| Crystal | Eg (eV) |
|---|---|
| Mo3Os | 0 |
| vanadyl molybdate (VMoO5) | 1.6 |